Li2SrMn2N2 has no band gap: it is a metal. Take the band gap of Cs2LiVO4 to be about 3.7 eV. Going from lithium indium ditelluride (LiInTe2) to lithium triborate (LiB3O5), the band gap rises from 1.5 eV to 7.78 eV.